Table 8. Band gap of some solids
Material	Eg (eV)
ZnGa₆Pb₅S₁₅	2.32
Cu0.65Ga0.615Ge0.375S2	2.36
Ga₄B₂O₉	4.46
Ga0.6In0.4As	0.9
PbGa₄S₇	3.08
CuGaSe₂	1.68